CuGaS0.5Se1.5
Band gap: 1.87 eV

CuTeBr
Band gap: 1.4 eV

RbCuZrSe3
Band gap: 0.95 eV

copper(II) tantalate (CuTa2O6)
Band gap: 2.4 eV

copper manganese tin sulfide (Cu2MnSnS4)
Band gap: 1.59 eV

Cu1.96Zn0.99Ge0.28Si0.74Se4
Band gap: 1.86 eV